What is the band gap of Ca3PbN? It has none, as it is a metal.

Going from Ca3GeO to CaMgZnN2, the band gap rises from 0.8 eV to 2.45 eV.

La2CaB10O19's band gap is approximately 8.3 eV.

What is the band gap of calcium disilicide? It has none, as it is a metal.

The conduction band of calcium manganate lies approximately 1.55 eV above its valence band.

The band gap of CaNi2 is 0 eV, as it is metallic.

What is the band gap of CaLa4Ti4O15? It is 3.79 eV.

CaFeOS is characterized by a band gap of 1.43 eV.

The band gap of rubidium calcium trifluoride (RbCaF3) is around 10.9 eV.